Measured properties

## Ba3SmRu2O9 (P63/mmc)
Measured results
unit cell: a = 5.914 Å, c = 14.651 Å, 14.79 Å³ per atom

## C4H11NO2 (P21/c, 200 K)
Measured results
unit cell: a = 6.086 Å